Laboratory data

Experiments find that C5H4O3 (P21/c, 120 K) has a unit cell of a = 5.11 Å, b = 5.85 Å, c = 16.01 Å. Experiments find that ScP3O9 (I-43d) has a unit cell of a = 14.36 Å, 14.2 Å³ per atom. Experiments find that Zr2Ni2Sn (P4/mbm) has a unit cell of a = 7.07 Å, c = 3.41 Å, 17.0 Å³ per atom. Experiment gives Ga9Rh2 (Pc) a unit cell of a = 6.42 Å. Experiments find that U2Ir2Sn (P42/mnm) has a unit cell of a = 7.56 Å, c = 7.2 Å. Experiment gives Bi2Te1.8477S1.1363I0.005 (R-3m) a unit cell of c = 29.63 Å. Experiments find that IrP2 (P21/c, powder) has a unit cell of a = 5.74 Å, b = 5.79 Å, c = 5.85 Å. Experiment gives GaH4C4I3N2 (P-1, 123 K) a unit cell of 19.6 Å³ per atom. Experiments find that Ni3P2O8 (P21/c) has a unit cell of 10.6 Å³ per atom. Experiments find that Pu3Ga (Pm-3m) has a unit cell of a = 4.51 Å. Experiments find that Al2SiO4.58F1.42H0.58 (Pnma) has a unit cell of b = 8.39 Å. Experiment gives CsSnI3 (Pnma, film) a unit cell of a = 8.65 Å. Experiment gives ReCl3 (R-3m) a unit cell of a = 10.33 Å, c = 20.36 Å, 26.1 Å³ per atom. Experiments find that Sr3LiRuO6 (R-3c) has a unit cell of a = 9.63 Å, c = 11.1 Å. Experiment gives C8H4Br2O2 (C2/c, 200 K) a unit cell of a = 17.33 Å, b = 3.9 Å, c = 13.89 Å. Experiments find that Cu3Nb2O8 (P-1, triclinic, Cu3NbTaO8 type, 300 K) has a unit cell of a = 5.18 Å, b = 5.49 Å, c = 6.01 Å. Experiment gives NiH14SO11 (P212121, 295 K) a unit cell of a = 6.75 Å, b = 11.75 Å, c = 12 Å, 8.8 Å³ per atom. Experiment gives KIO3 (P1) a unit cell of 17.8 Å³ per atom. Experiment gives LiBO2 (P21/c, monoclinic, infinite BO2 chains, P2_1/c setting) a unit cell of a = 5.85 Å, b = 4.35 Å. Experiments find that Ga4Bi2O9 (Pbam, 300 K) has a unit cell of a = 7.93 Å, b = 8.31 Å, c = 5.9 Å, 12.9 Å³ per atom. Experiments find that Pd3Au (Fm-3m) has a unit cell of a = 3.94 Å. Experiments find that Ba2NiWO6 (Fm-3m, powder) has a unit cell of a = 8.07 Å. Experiments find that Ce2InGe2 (P4/mbm) has a unit cell of a = 7.56 Å, c = 4.38 Å, 25.1 Å³ per atom. Experiment gives La(HO)3 (P63/m, powder) a unit cell of a = 6.54 Å, c = 3.86 Å. Experiments find that CaCr2O4 (Pmmn) has a unit cell of a = 5.84 Å, b = 11.06 Å, c = 5.11 Å, 11.8 Å³ per atom. Experiments find that BaMn2O3 (Immm) has a unit cell of a = 3.55 Å, b = 4.38 Å, c = 10.97 Å, 14.2 Å³ per atom. Experiments find that C18H32N2O4Zn (P2/c, 106 K) has a unit cell of b = 5.89 Å. Experiment gives C3H6PO4N2S (P21/c, 150 K) a unit cell of 10.3 Å³ per atom. Experiments find that BaZnSbF (P4/nmm, powder, 295 K) has a unit cell of c = 9.82 Å. Experiment gives Li2TeWO6 (P21/c, 293 K) a unit cell of 12.2 Å³ per atom. Experiments find that BiSCl0.4992I0.5008 (Pnma) has a unit cell of a = 8.32 Å, b = 4.09 Å, c = 9.97 Å. Experiment gives SrTb2Fe2O7 (P42/mnm) a unit cell of a = 5.51 Å, c = 19.66 Å, 12.4 Å³ per atom.